Reported measurements

In the laboratory, Fe (Im-3m, polycrystal, 295 K) shows a longitudinal speed of sound of 5.95 km/s.

In the laboratory, CaZn2Sb2 (P-3m1, polycrystal) shows a longitudinal speed of sound of 3.903 km/s.

According to lab measurements, Ti2SC (P63/mmc, ceramic, hexagonal 211 MAX phase, 300 K) has a longitudinal speed of sound of 8.2 km/s.

In the laboratory, LiF (Fm-3m) shows a longitudinal speed of sound of 7.323 km/s.

In the laboratory, Fe (Im-3m, polycrystal, 300 K) shows a longitudinal speed of sound of 5.81 km/s.

In the laboratory, CaMg2Sb2 (P-3m1, polycrystal) shows a longitudinal speed of sound of 4.33 km/s.

In the laboratory, Na2Ga6Te10 (R32, at 298 K, by ultrasound, on a polycrystal) shows a longitudinal speed of sound of 2.8 km/s.

In the laboratory, Ca3AlSb3 (Pnma, polycrystal, 300 K) shows a longitudinal speed of sound of 4.17 km/s.

According to lab measurements, Cu (Fm-3m, polycrystal, 295 K) has a longitudinal speed of sound of 4.76 km/s.

According to lab measurements, NaCl (Fm-3m, 295 K) has a longitudinal speed of sound of 4.536 km/s.

According to lab measurements, ZnSnSb2 (I-42d, corrected for porosity, at room temperature, by ultrasonic pulse echo, on a sintered polycrystal of 85% density) has a longitudinal speed of sound of 4.03 km/s.

According to lab measurements, Ag (Fm-3m, 298 K) has a longitudinal speed of sound of 3.686 km/s.

In the laboratory, CuBiSeO (P4/nmm, polycrystal, 295 K) shows a longitudinal speed of sound of 3.29 km/s.

In the laboratory, GeTe (R3m, polycrystal) shows a longitudinal speed of sound of 3.3 km/s.

According to lab measurements, Be (P63/mmc, polycrystal) has a longitudinal speed of sound of 13.15 km/s.

According to lab measurements, Pb (Fm-3m, 298 K) has a longitudinal speed of sound of 2.158 km/s.

In the laboratory, CrGeTe3 (R-3, polycrystal) shows a longitudinal speed of sound of 3.206 km/s.

In the laboratory, SnGa6Te10 (P3221, ceramic, 95% dense, filled beta-Mn type, SnAl6Te10 type, 298 K) shows a longitudinal speed of sound of 2.73 km/s.

In the laboratory, Ge0.87Mn0.05Sb0.08Te (R3m, rhombohedral) shows a longitudinal speed of sound of 3.22 km/s.

According to lab measurements, BaBi1.98Sm0.02Nb2O9 (I4/mmm) has a longitudinal speed of sound of 4.384 km/s.

According to lab measurements, Mg(HO)2 (P-3m1) has a longitudinal speed of sound of 6.054 km/s.

In the laboratory, FeS2 (Pa-3, from the elastic moduli and density) shows a longitudinal speed of sound of 7.87 km/s.

According to lab measurements, Ca(HO)2 (P-3m1) has a longitudinal speed of sound of 5.2 km/s.

According to lab measurements, V (Im-3m) has a longitudinal speed of sound of 6.02 km/s.

According to lab measurements, Si3N4 (Fd-3m, ceramic, cubic spinel (gamma)) has a longitudinal speed of sound of 12.55 km/s.

According to lab measurements, Mg2Si0.44Sn0.55Bi0.01 (Fm-3m, 295 K) has a longitudinal speed of sound of 5.87 km/s.

According to lab measurements, Ag (Fm-3m, polycrystal) has a longitudinal speed of sound of 3.71 km/s.

In the laboratory, PbGa6Te10 (P3221, ceramic, 95% dense, filled beta-Mn type, SnAl6Te10 type, 298 K) shows a longitudinal speed of sound of 2.633 km/s.

In the laboratory, SnO2 (P42/mnm) shows a longitudinal speed of sound of 7.05 km/s.

According to lab measurements, RbCl (Fm-3m) has a longitudinal speed of sound of 3.077 km/s.

According to lab measurements, Ce (Fm-3m, polycrystal) has a longitudinal speed of sound of 2.295 km/s.